Experiment gives Hf5Ga3 (P63/mcm, give or take 0.022, by direct synthesis calorimetry) a formation enthalpy of -360 kJ/mol. Experiments find that CsCdCl3 (P63/mmc, 6-layer polytype, powder, 298.1 K) has a formation enthalpy of -873 kJ/mol. Experiments find that NaSb (P21/c) has a formation enthalpy of -66.11 kJ/mol. Experiment gives Ti0.892Al0.108 (P63/mmc, 298.15 K) a formation enthalpy of -12 kJ/mol. Experiments find that PI3 (P63) has a formation enthalpy of -59.32 kJ/mol. Experiments find that KBH4 (Fm-3m, powder, crystalline, 298.15 K) has a formation enthalpy of -228.8 kJ/mol. Experiments find that ScCl3 (R-3, 298.15 K) has a formation enthalpy of -944.8 kJ/mol. Experiment gives GdPd3 (Pm-3m, powder) a formation enthalpy of -319 kJ/mol. Experiments find that YbMg2 (P63/mmc, by high-temperature drop calorimetry) has a formation enthalpy of -41 kJ/mol. Experiments find that Sr2NiMoO6 (I4/m, powder, 298.15 K) has a formation enthalpy of -2418 kJ/mol. Experiment gives Re2O7 (P212121) a formation enthalpy of -1240 kJ/mol. Experiments find that ThGa2 (I41/amd, 298.15 K) has a formation enthalpy of -165.3 kJ/mol. Experiment gives Zn3N2 (Ia-3, by oxide melt drop solution calorimetry) a formation enthalpy of -43.5 kJ/mol.